Experimental results

compound & method & formation enthalpy [kJ/mol] \\
\hline
Mg(OH)2 (P-3m1, 298.15 K) & experiment & -924.8 \\
CdSe (P63mc, 298 K) & experiment & -144.4 \\
SbSeI (Pnma, powder, 298 K) & experiment & -77.31 \\
Cs2NaCeCl6 (Fm-3m, ideal cryolite (elpasolite), cubic, 298 K) & experiment & -2389 \\
GdFe2 (Fd-3m, at 298 K, by solution calorimetry) & experiment & -35 \\
Ti6Ge5 (Ibam, give or take 0.052, by the third law with an estimated entropy, at 298 K, by Knudsen effusion mass spectrometry) & experiment & -772 \\